SrHfO3 (Pm-3m, film, spectroscopic ellipsometry) was studied experimentally, and its band gap equals 6.1 eV.
NiI2 (C2/m, photocurrent spectroscopy, 7 K) was studied experimentally, and its band gap equals 1.6 eV.
As measured, CdTe (F-43m, photoacoustic absorption edge, 300 K) is found to have a band gap of 1.5 eV.
CuI (F-43m, film, optical transmittance) was studied experimentally, and its band gap equals 3.0 eV.
ZnCd4Te5 (F-43m, optical transmission cut-on (absorption edge), 300 K) was studied experimentally, and its band gap equals 1.6 eV.
As measured, Zn0.9Mn0.1O (P63mc, film, optical absorption edge) is found to have a band gap of 3.4 eV.
As measured, GaS0.37Se0.63 (P63/mmc, optical absorption, 295 K) is found to have a band gap of 2.2 eV.
As measured, K2SrTa2O7 (I4/mmm, powder, diffuse reflectance) is found to have a band gap of 3.8 eV.
TeO2 (P41212, powder, diffuse reflectance, 295 K) was studied experimentally, and its band gap equals 3.6 eV.
As measured, Ag2Mo2O7 (P-1, diffuse reflectance) is found to have a band gap of 2.6 eV.
InN (P63mc) was studied experimentally, and its band gap equals 0.7 eV.
As measured, Sn0.96Cd0.04O2 (P42/mnm, film, Tauc plot) is found to have a band gap of 3.7 eV.
Na4Mg(GeSe3)2 (C2, UV-vis-NIR diffuse reflectance) was studied experimentally, and its band gap equals 2.5 eV.
As measured, SmFeO3 (Pnma, nanostructure, diffuse reflectance, 295 K) is found to have a band gap of 2.3 eV.
ZnCr1.95Ho0.05Se4 (Fd-3m, doped, cubic normal spinel, UV-vis-NIR diffuse reflectance, 300 K) was studied experimentally, and its band gap equals 1.2 eV.
ZrSe2 (P-3m1, optical absorption) was studied experimentally, and its band gap equals 1.1 eV.
CuGa0.75In0.25Se2 (I-42d, film, transmittance and reflectance) was studied experimentally, and its band gap equals 1.5 eV.
Ce3Sb4Au3 (I-43d, polycrystal, optical reflectivity) was studied experimentally, and its band gap equals 0.1 eV.
CuSbS2 (Pnma, film, chalcostibite, FTIR transmission and reflection, 300 K) was studied experimentally, and its band gap equals 1.6 eV.
Sb2Te2Se (R-3m, optical transmission, 296 K) was studied experimentally, and its band gap equals 0.3 eV.
As measured, AlCuS2 (I-42d, optical, 300 K) is found to have a band gap of 3.5 eV.
VO2 (P21/c, film, monoclinic insulating (M1), spectroscopic ellipsometry, 296 K) was studied experimentally, and its band gap equals 0.6 eV.
As measured, LuFe0.85Co0.15O3 (Pnma, doped, orthorhombic perovskite, UV-vis absorbance) is found to have a band gap of 1.8 eV.
Al4SiC4 (P63mc, hexagonal, UV-Vis-NIR transmittance) was studied experimentally, and its band gap equals 2.4 eV.
As measured, Ge2Sb2Te5 (Fm-3m, film, face-centred cubic, optical measurement) is found to have a band gap of 0.5 eV.
BiIO4 (Pca21, powder, UV-vis diffuse reflectance) was studied experimentally, and its band gap equals 3.0 eV.
Ga0.99B0.01Se (R3m, UV-Vis absorption, 295 K) was studied experimentally, and its band gap equals 2.0 eV.
Mo0.5W0.5S2 (P-6m2, 1 layer, scanning tunnelling spectroscopy, 300 K) was studied experimentally, and its band gap equals 2.2 eV.
BiBr (C2/m, infrared absorption at room temperature) was studied experimentally, and its band gap equals 0.2 eV.
As measured, Li4P2S6 (P321, powder, trigonal P321, diffuse reflectance spectroscopy) is found to have a band gap of 3.7 eV.
As measured, Pr2O3 (P-3m1, optical absorption edge (Prokofiev 1996)) is found to have a band gap of 3.9 eV.
As measured, C22H14 (P-1, film, photoconductivity threshold) is found to have a band gap of 2.2 eV.